Gap
- LiNb0.3Ta0.7O3: 4.09 eV
- Nd₂Se₃: 1.6 eV
- NdSF: 2.6 eV
- NdPt₃Si: 0 eV
- Nd₂S₃: 2.65 eV
- NdOs₄As₁₂: 0 eV